PuPd₃ is a metal (E_g = 0 eV).

Pd₂Sn is metallic, so its band gap is 0 eV.

CePd₂Al₃ is a metallic conductor, and has no band gap.

With a band gap of 0.4 eV, palladium diselenide (PdSe₂) is a narrow-gap material.

Nb₂PdS₅ is metallic, so its band gap is 0 eV.

PdTl₂ is a metal, with no band gap.